The band gap is 0.92 eV for Cu4SnS4, 3.7 eV for boron trisulfide, 0.9 eV for chromium sesquisulfide, 1.94 eV for Cu2ZnSn0.5Ge0.5S4, 2.43 eV for copper thiogallate (CuGaS2), 0 eV for SnMo6S8, 2.24 eV for Sr2FeGe2S6O, 0 eV for CaMo6S8, 2.0 eV for indium sulfide (In2S3) and 2.05 eV for SrCdSnS4.